The band gap of PuPd3 is 0 eV, as it is metallic. Palladium monohydride has no band gap: it is a metal. It takes 1.83 eV to lift an electron across the band gap of potassium chloropalladite. What is the band gap of Cu3Pd? It has none, as it is a metal. The band gap of yttrium palladium borocarbide is 0 eV, as it is metallic. UPd2Al3 is a metal (Eg = 0 eV).